Some typical values of the band gap are 2.8 eV for cesium tin trichloride, 0 eV for Co2MnSi, 0 eV for LaCo2AsN and 3.55 eV for cobalt gallate.